{"formula": "BiB3O6 (C2, alpha, monoclinic, 300 K)", "source": "experimental", "elastic constant C55 [GPa]": 88}